Cu3N exhibits a band gap of 1.75 eV. C16H24Cl4CuN2 is known to have a band gap of 2.53 eV. C4H8N2O3 has a band gap of 4.95 eV. K2HC3N3O3 is a wide-gap material. Its band gap is 4.94 eV. The band gap in SrSiN2 amounts to approximately 4.2 eV. The conduction band of Mn0.47Zn0.53SiN2 lies 3.8 eV above its valence band. The accepted value for the band gap of Cd2NF is 2.48 eV. VN has no band gap: it is a metal. TiN is a metal (E_g = 0 eV). Y4AlSiNO8 is a wide-gap material whose band gap is 4.56 eV.